ZnGa2Te4 exhibits a gap of 1.35 eV. ZnSe0.5Te0.5 is characterized by a gap of around 2.3 eV. PdTe is a metal (Eg = 0 eV). Hg3Te2I2 is a semiconductor whose gap is about 1.93 eV. It takes around 2.45 eV to lift an electron across the gap of Cs2Cd3Te4. Zn3V2TeO10 exhibits a gap of about 2.96 eV.